SrPd2As2 is a metal, with no band gap. PdSi is metallic, so its band gap is 0 eV.